| Material | Forbidden gap (eV) |
|---|---|
| Y₂C₂Br₂ | 0 |
| MnCN₂ | 3.4 |